Zr0.8Ti0.2S3 is a semiconductor whose gap is around 1.65 eV. TiSi₂ is metallic, so its gap is 0 eV. The gap in Gd₂Ti₂S₂O₅ amounts to 1.88 eV. It takes approximately 0.78 eV to lift an electron across the gap of SnZr0.58Ti0.42Se3.